The band gap is 2.2 eV for KSmGeSe4, 3.07 eV for Li2BaSnS4, 1.08 eV for Tl2Sn(AsSe3)2, 1.05 eV for PbSnS2, 0 eV for U3Cu3Sn4 and 2.34 eV for Cs2Sb2Sn3S10.